Another example is Zn0.76Ga0.24N0.24O0.76, with a band gap of 2.83 eV. Cu0.645Ga0.615Ge0.38S2's band gap is approximately 2.28 eV. Take the band gap of Ga2SeTe2 to be approximately 1.27 eV. Ga2.25As0.75Se2.25 is a semiconductor whose band gap is 1.7 eV.